Some typical values of the band gap are 4.17 eV for CsAgCl2, 2.72 eV for CsPbBr1.5Cl1.5, 2.5 eV for CsTl0.9Cl3, 2.88 eV for CsPbBrCl2, 1.52 eV for tritellurium dichloride (Te3Cl2), 0.85 eV for gadolinium sesquichloride, 4.79 eV for potassium lead chloride, 2.08 eV for C18H10Cl2O2S2, 2.38 eV for rubidium hexachlorotellurate (Rb2TeCl6) and 2.74 eV for TlHgCl3.